Laboratory data

[experimental] RuIn3 (P42/mnm): unit cell = a = 7.003 Å, c = 7.247 Å
[experimental] C13H5FN2Se (P-1, 295 K): unit cell = 11.88 Å³ per atom